Band-gap energy
- CuAlBr3Cl: 4.39 eV
- rubidium tetrachloroaurate: 2.37 eV